It takes 2.57 eV to lift an electron across the band gap of CsCdDySe3.

Cd3In2Te6 is a semiconductor. Its band gap is approximately 1.16 eV.

Consider Cu2CdGeS4, which has a band gap of 2.05 eV.

Cd2NF ($E_g$ = 2.48 eV) is a semiconductor.

$E_g$(Cd0.9432Zn0.0568Te) = 1.55 eV.

For Ba2Cd2Cu2S5, the band gap is 2.21 eV.

CdS (wurtzite) possesses a band gap of 2.42 eV.

It takes around 0.45 eV to lift an electron across the band gap of CdSb.

It takes 3.5 eV to lift an electron across the band gap of CdI2.

$E_g$(KAgCdS2) = 1.92 eV.